The band gap of strontium pyroantimonate (Sr2Sb2O7) is 4.0 eV. The valence and conduction bands of SrGa2Te4 are separated by 0.93 eV. What is the band gap of Li2SrSiS4? It is around 3.94 eV. Sr2ZnGe2O7 exhibits a band gap of around 4.31 eV. Sr2Ni0.2Zn0.8TeO6's band gap is 4.05 eV. The conduction band of SrBi2O6 lies 1.93 eV above its valence band. Strontium is metallic, so its band gap is 0 eV. The band gap in Sr1.3Pb0.7GeSe4 amounts to approximately 1.65 eV. SrSi2O2N2 is an insulator. Its band gap is around 5.88 eV. SrPd2Sb2 is a metal, with no band gap.